Eg(KCdCO3F) = 5.11 eV. The band gap of lead tin fluoride is around 3.5 eV. How wide is the band gap in cadmium difluoride (CdF2)? It's around 8.0 eV. Antimony trifluoride exhibits a band gap of about 4.3 eV.